The band gap is 4.6 eV for LaMg0.6667Ta0.3333O3, 0 eV for LaOs₂, 1.0 eV for LaSbSe₂O, 1.8 eV for LaGdCuO₄, 0 eV for lanthanum diantimonide, 0 eV for La₇Ni₃, 1.6 eV for LaYbS₃, 0 eV for LaNi₂Cu₃, 4.35 eV for lanthanum orthoniobate and 5.35 eV for lanthanum oxybromide (LaOBr).